Take the gap of CsHgSbSe₃ to be 1.65 eV. The accepted value for the gap of Ga0.2In0.8Sb is 0.23 eV. E_g(chromium diantimonide) = 0.16 eV. Take the gap of Bi0.6Sb1.4Te3 to be 0.18 eV. It takes 0.4 eV to lift an electron across the gap of IrAsSb. La₃Sb₄Au₃ has a gap of about 0.15 eV.